Reported measurements

## EuO (Fm-3m, film, 5 nm): Ferromagnetic Curie temperature of a 5 nm EuO film between Cu and Y layers (bulk EuO: 69 K)
Experimental results
value: 65 K

## Fe3Ge (Pm-3m): Curie temperature of cubic L1_2 Fe3Ge, below which the Fe spins order ferromagnetically (parallel)
Experimental results
value: 714 K

## MnGaNiRu (F-43m, polycrystal): Cluster-glass freezing temperature (approximate onset of ZFC-FC irreversibility, no long-range magnetic order) of site-disordered MnRuNiGa with no Ru replaced by Fe (x = 0)
Experimental results
value: 48 K

## LiFeP2O7 (P21, powder): Néel temperature (±5 K), below which the Fe3+ spins order antiferromagnetically, from earlier studies of powders and polycrystals
Experimental results
value: 22 K

## ZnGeAs2 (I-42d, polycrystal): Curie-Weiss temperature of ZnGeAs2 with Mn on 0.3% of the Zn sites (not Ge sites); positive means weak net ferromagnetic coupling, though the sample stays paramagnetic down to 2 K
Experimental results
value: 1.8 K

## NbRu (P4/mmm, polycrystal): Peak temperature of the forward martensitic transition of NbRu, from cubic CsCl type to tetragonal P4/mmm, on cooling at 1 K/min
Experimental results
value: 1158 K

## TiAu (Pm-3m): Austenite finish temperature Af of equiatomic TiAu: the reversion of the orthorhombic Pmma (B19) phase to the CsCl-type (B2) phase is complete on heating
Experimental results
value: 904 K

## MgB2 (P6/mmm, polycrystal, 30% dense): Superconducting transition temperature (zero resistance) of MgB2 with a nominal 2.5% of the Mg replaced by Cu, against 39.4 K undoped
Experimental results
value: 38.8 K

## Fe3N (P6322, powder): Ferromagnetic Curie temperature of ε-Fe3N1.08, which has 0.08 extra interstitial N per Fe3N; it falls as N is added (about 575 K for stoichiometric Fe3N)
Experimental results
value: 480 K

## Nb3Sn (Pm-3n, polycrystal): Superconducting transition temperature (approximate) with 10% of the Sn replaced by Al, nominal Nb3Al0.1Sn0.9: the maximum of the Nb3Sn-Nb3Al series, slightly above the 18.2 K that the source gives for pure Nb3Sn
Experimental results
value: 18.4 K

## AlV2O4 (Fd-3m): Approximate charge-ordering temperature of AlV2O4, below which the cubic Fd-3m spinel distorts along [111] to a rhombohedral structure (the observed low-temperature phase is rhombohedral, not P2/m or Imma)
Experimental results
value: 700 K

## CrTe (P63/mmc): Ferromagnetic Curie temperature of a bulk CrTe crystal (20 micrometres thick), from the anomalous Hall effect, the reference for crystals 37-100 nm thick
Experimental results
value: 330 K